InSbMoO₆ exhibits a forbidden gap of approximately 2.9 eV.

E_g(indium(II) telluride (InTe)) = 0.22 eV.

Tetraindium tritelluride's forbidden gap is about 0.48 eV.

In₃Ir is a metal, with no forbidden gap.

The forbidden gap of Ba₂In₂Si₃O₁₀S is approximately 4.64 eV.

Zinc indium selenide is a semiconductor. Its forbidden gap is approximately 1.82 eV.